Table 4. Band gap of some solids
Material	$E_g$ (eV)
KCuLa2S6	2.4
LaAl3Pd2	0
LaSi10	0
lanthanum(III) hydride (LaH3)	1.87